Table 6. Band gap of some solids
Material	Eg (eV)
Mn₃SnC	0
BaC₆	0
Na₂Ca₂(CO₃)₃	6.05
C₄H₁₉Cs₁₉Hg₇N₄Se₁₉	2.1